With a band gap of about 0.1 eV, ErNi0.96Sb is a narrow-gap material.

Another example is sodium antimony disulfide, with a band gap of 1.73 eV.